Cu2ZnSnS1.84Se2.16 is characterized by a band gap of 1.27 eV.

For Ga2S3, the band gap is 2.84 eV.

HgEuSnS4 exhibits a band gap of 2.14 eV.

CsCu5S3 has a wider band gap (1.41 eV) than In8S2.82Te12.18 (1.12 eV).

The band gap of Sr2CdGe2OS6 is 3.13 eV.